Bi2MoO6
Bandgap: 2.7 eV

KBiSe2 (alloy)
Bandgap: 0.84 eV

Bi2BrIO2
Bandgap: 1.86 eV

DyOBr
Bandgap: 5.41 eV

Mo6S3Br6
Bandgap: 1.64 eV

Ba1.812H2.618Br
Bandgap: 3.1 eV

TiOBr
Bandgap: 1.65 eV

Cs2SnCl2.57Br3.43
Bandgap: 3.51 eV

CsPb2Cl3.57Br1.43
Bandgap: 4.1 eV

CsSnIBr2
Bandgap: 1.65 eV